Reported measurements

formula, source, value [atomic volumes]
"Al (Fm-3m): Relaxation volume of one self-interstitial in fcc Al: change in crystal volume as the lattice relaxes around the defect, positive for expansion; uncertainty 0.4 atomic volumes", measured, 1.9